Table 8. Band gap of some solids
Material	$E_g$ (eV)
Ag2S (monoclinic)	1.0
silver tungstate	3.21